Gallium mononitride is characterized by a band gap of 3.4 eV.

The band gap of tantalum heminitride is 0 eV, as it is metallic.

Another example is BaZrN2, with a band gap of around 1.97 eV.

For LaN5Si3, E_g = 4.5 eV.